With a band gap of 0.3 eV, RuSb2 is a narrow-gap material. BaMn2Sb2 has a band gap of around 0.41 eV. IrAsSb is characterized by a band gap of 0.4 eV. Sb1.97Cr0.03Te3 exhibits a band gap of around 0.17 eV. Co(SbO3)2 exhibits a band gap of approximately 1.82 eV. The band gap of Nb3Sb is 0 eV, as it is metallic. It takes 0.7 eV to lift an electron across the band gap of Sr3AlSb3. Y2GdSbO7 is a semiconductor with a band gap of 2.44 eV. The band gap of LaRhSb is 0 eV, as it is metallic. How wide is the band gap in GeSbBiTe4? It's approximately 0.2 eV.